SrCuO2 is characterized by a gap of about 1.42 eV.

Cu0.8Ag0.2In5S8 is a semiconductor. Its gap is approximately 1.34 eV.

Rb2CuCl2Br2 is a semiconductor. Its gap is around 1.88 eV.

Cu3TaS4 is a semiconductor. Its gap is 2.75 eV.

The accepted value for the gap of CuSe2Cl is around 1.45 eV.

K2Cu2ThS4 exhibits a gap of 2.17 eV.

The gap in Cu1.97Zn0.98Ge0.09Si0.93Se4 amounts to approximately 2.04 eV.

ScCuCa0.01O2 is known to have a gap of 3.91 eV.

It takes 2.2 eV to lift an electron across the gap of Cu6PS5Br.

$E_g$(Cu3AsSe4 (I-42m)) = 0.88 eV.